Ag₇PbP₃S₁₂ has a band gap of 2.09 eV. MgY₆Si₂S₁₄ has a band gap of around 2.26 eV. NaYbS₂ has a wider band gap (2.7 eV) than cadmium thiogermanate (Cd₄GeS₆) (2.52 eV). Ag₂BaGeS₄ (E_g = 2.12 eV) is a semiconductor. NdMo₆S₈ has no band gap: it is a metal. Another example is CsYSiS₄, with a band gap of 3.8 eV. How wide is the band gap in manganese disulphide? It's 2.0 eV. How wide is the band gap in LiLaSiS₄? It's about 3.71 eV. For Sr₂SnS₅, the band gap is 2.38 eV.